The forbidden gap is 1.6 eV in Sr(ZnN)2, against 1.54 eV in Cu2.06Zn1.02Ge0.57Si0.41Se4.